The forbidden gap of LaAl2Ge2 is 0 eV, as it is metallic.

Ti4AlN3 is metallic, so its forbidden gap is 0 eV.